La₂Rh₃Ge₅
Gap: 0 eV

Ce₂RhIn₈
Gap: 0 eV

Ce₂Ge₅Rh₃
Gap: 0 eV

Rh₂P
Gap: 0 eV

ThRh₃
Gap: 0 eV

RhP₂
Gap: 1.0 eV